Bandgap
- Cu3AsSe4 (I-42m): 0.88 eV
- NbCu3Se4: 2.14 eV